{"formula": "Dy3Co2.2Si1.8 (Cmcm)", "source": "experimental", "unit cell": "a = 4.083 Å, b = 10.19 Å, c = 12.691 Å"}